Another example is GaTe0.6Se0.4, with a band gap of approximately 1.78 eV. How wide is the band gap in Cs₂ZnGe₃Se₈? It's approximately 2.31 eV. For Li₂In₂SiSe₆, Eg = 2.54 eV. LiInSe₂ has a 2.86 eV band gap. GdMo₆Se₈ is a metal, with no band gap. The conduction band of MgGa₂Se₄ (I-4) lies 2.96 eV above its valence band.